Some typical values of the gap are 1.75 eV for Sr2PbO4, 0.28 eV for AgPbBiTe3, 2.8 eV for SnPbO3, 0.11 eV for Pb0.85Sn0.15Te, 4.4 eV for PbCO3 and 0.49 eV for PbTb2Te4.